The band gap is 3.67 eV for La₄Ge₃S₆O₆ and 1.36 eV for GeS0.46Se0.54.